The band gap of SnSe0.9Te0.1 (0.76 eV) is narrower than that of SrGeOSe₂ (3.16 eV). Pb0.97Sn0.03Se is known to have a band gap of approximately 0.24 eV. The band gap of Ga₂Se₃ (sphalerite) is 1.98 eV. How wide is the band gap in silver aluminum diselenide (AgAlSe₂)? It's about 2.55 eV. For manganese selenogallate (MnGa₂Se₄), Eg = 2.5 eV. The valence and conduction bands of beryllium selenide (BeSe) are separated by about 4.2 eV. With a band gap of about 2.67 eV, CsCdTbSe₃ is a semiconductor. GaTe0.6Se0.4 has a band gap of approximately 1.78 eV. SnS1.62Se0.38 is a semiconductor. Its band gap is approximately 1.79 eV.